Experimental results

As measured, RuSe2 (Pa-3, powder, 298 K) is found to have a linear thermal expansion coefficient of 8.87 10⁻⁶/K.
Ir3Si2 (P63/mmc, powder, 298 to 1373 K) was studied experimentally, and its linear thermal expansion coefficient equals 8.33 10⁻⁶/K.
V5Si3 (I4/mcm, polycrystal, along c, 298 to 1273 K) was studied experimentally, and its linear thermal expansion coefficient equals 11.7 10⁻⁶/K.
As measured, Bi2Te3 (R-3m, along c, 295 K) is found to have a linear thermal expansion coefficient of 21 10⁻⁶/K.
Na2O2 (P-62m, powder, along c, 295 to 673 K) was studied experimentally, and its linear thermal expansion coefficient equals 28.9 10⁻⁶/K.
As measured, B(HO)3 (P-1, least principal value, 303 to 353 K) is found to have a linear thermal expansion coefficient of -4 10⁻⁶/K.
As measured, Ir3Os (Fm-3m, 295 to 443 K) is found to have a linear thermal expansion coefficient of 6.34 10⁻⁶/K.
CaF2 (Fm-3m, 295 K) was studied experimentally, and its linear thermal expansion coefficient equals 19.6 10⁻⁶/K.
As measured, Pr (P63/mmc, along c, 295 K) is found to have a linear thermal expansion coefficient of 11.2 10⁻⁶/K.
NiAl2O4 (Fd-3m, powder, 298 to 1273 K) was studied experimentally, and its linear thermal expansion coefficient equals 8.32 10⁻⁶/K.
BaWO4 (I41/a, in the basal plane, 298.15 to 573.15 K) was studied experimentally, and its linear thermal expansion coefficient equals 5.1 10⁻⁶/K.
Cu12Sb4S13 (I-43m, 295 to 573 K) was studied experimentally, and its linear thermal expansion coefficient equals 13.4 10⁻⁶/K.
As measured, Ca4ErB3O10 (Cm, along b, 298 to 773 K) is found to have a linear thermal expansion coefficient of 4.05 10⁻⁶/K.
As measured, CsPbBr3 (Pnma, 295 K) is found to have a linear thermal expansion coefficient of 38 10⁻⁶/K.
Cr2AlC (P63/mmc, powder, along c, 298 to 1073 K) was studied experimentally, and its linear thermal expansion coefficient equals 12.1 10⁻⁶/K.
Lu2Si2O7 (C2/m, polycrystal, 295 to 1523 K) was studied experimentally, and its linear thermal expansion coefficient equals 5.4 10⁻⁶/K.
TiZrF7 (Pm-3m, powder, F-excess cubic ReO3-type, cation-disordered, 300 to 623 K) was studied experimentally, and its linear thermal expansion coefficient equals 2.69 10⁻⁶/K.
PbTe (Fm-3m, 300 K) was studied experimentally, and its linear thermal expansion coefficient equals 20.4 10⁻⁶/K.
Zr2Co0.688Ni0.312 (I4/mcm, along c, 303 to 573 K) was studied experimentally, and its linear thermal expansion coefficient equals -3 10⁻⁶/K.
As measured, Na (Im-3m, 298 K) is found to have a linear thermal expansion coefficient of 71 10⁻⁶/K.
As measured, MgAl2O4 (Fd-3m, 295 K) is found to have a linear thermal expansion coefficient of 5.95 10⁻⁶/K.
As measured, HfSiO4 (I41/amd, polycrystal, 298 K) is found to have a linear thermal expansion coefficient of 2.77 10⁻⁶/K.
CaCO3 (R-3c, in the basal plane, 293 to 373 K) was studied experimentally, and its linear thermal expansion coefficient equals -5.22 10⁻⁶/K.
As measured, AlNi (Pm-3m, polycrystal, 293 to 473 K) is found to have a linear thermal expansion coefficient of 14 10⁻⁶/K.